calcium pyrovanadate (Ca₂V₂O₇)
Band gap: 2.67 eV

Sn₃PO₄F₃
Band gap: 4.31 eV

LiNb0.11Ta0.89O3
Band gap: 4.01 eV

niobia
Band gap: 3.4 eV

BiSbYO₄Cl
Band gap: 2.35 eV

Li₂HfTeO₆
Band gap: 3.98 eV

ThTeO
Band gap: 1.45 eV

hafnium dioxide (HfO₂)
Band gap: 5.8 eV

Bi₂O₂(OH)(NO₃)
Band gap: 3.24 eV

BaZn(SeO₃)₂
Band gap: 3.8 eV